Table 9. Band gap of some solids
Material	Eg (eV)
Ga₄B₂O₉	4.46
Ga₅V₂	0
AuGa	0
Mn₃Ga	0
Mn₂Ga₂S₅	1.58
Eu₂Ga₃Ir	0
Ga0.917In0.083As0.079Sb0.921	0.62
LiGaSiS₄	4.11
Ga2.5As1.5Se1.5	1.6
CuGaSe₂	1.68